## InCuS2 (P63mc, optical absorption)
Lab-measured results
band gap: 1.47 eV

## AlGa(CuTe2)2 (I-42d, optical absorption)
Lab-measured results
band gap: 1.65 eV

## Na2SrGeS4 (R3c, powder, optical absorption edge)
Lab-measured results
band gap: 3.8 eV

## Sr2ZnCu2(SO)2 (I4/mmm)
Lab-measured results
band gap: 2.7 eV